The conduction band of Lu₂EuSe₄ lies about 1.7 eV above its valence band. The conduction band of EuCu₃Fe₄O₁₂ lies 0.12 eV above its valence band. Another example is HgEuGeSe₄, with a gap of approximately 1.97 eV. The gap of EuH₂ is approximately 1.85 eV. EuIr₄In₂Ge₄ is characterized by a gap of 0.26 eV. What is the gap of EuCo₂Si₂? It has none, as it is a metal. Consider EuZn₂Sb₂, which has a gap of around 0.45 eV. For EuCu₅, the gap is zero. With a gap of about 2.14 eV, HgEuSnS₄ is a semiconductor. Take the gap of LiEuAsS₃ to be approximately 2.0 eV.